The band gap of Pd2HfIn is 0 eV, as it is metallic.

In3Ir is metallic, so its band gap is 0 eV.

For Zn2In2O5, the band gap is approximately 2.9 eV.

Take the band gap of In4SnSe4 to be 1.6 eV.

What is the band gap of Pd2ZrIn? It has none, as it is a metal.

It takes about 5.15 eV to lift an electron across the band gap of In(OH)3.

SrIn2O4 has a 3.6 eV band gap.

InAs0.66P0.34's band gap is 0.7 eV.

The valence and conduction bands of InGaZnO4 are separated by about 3.5 eV.

The band gap of Ga1.8In0.2O3 is 4.36 eV.